For PrNi₂B₂C, the band gap is zero. What is the band gap of Cu0.75Ni0.25? It has none, as it is a metal. The band gap of UNi₂Ga is 0 eV, as it is metallic. Ni₂MnGa is a metallic conductor, and has no band gap. NiMnSb has no band gap: it is a metal. Another example is Ne, with a band gap of about 21.58 eV. For Nd₂Hf₂O₇, $E_g$ = 5.0 eV. Take the band gap of NdNiO₃ to be about 0.2 eV. NdO is a metallic conductor, and has no band gap. Take the band gap of Nd₂S₃ to be 2.65 eV.